Reported measurements

compound & method & value [fraction of Sb atoms] \\
\hline
PbTe (Fm-3m, 80 K): Fraction of trace Sb atoms that sit on Te sites rather than Pb sites in Pb-rich n-type PbTe, taken as the share of the Mossbauer spectral area (0.79 +/- 0.02; the other 0.21 is on Pb sites; Sb at most 1e17 cm-3) & experiment & 0.79 \\